Cu2FeSiS4 (Pmn21, 295 K) | experimental | unit cell a = 7.42 Å, b = 6.41 Å, c = 6.14 Å
LuTe (Fm-3m) | experimental | unit cell a = 5.96 Å, 26.5 Å³ per atom